CeCrB4 is a metallic conductor, and has no energy gap. For Cr5B3, the energy gap is zero.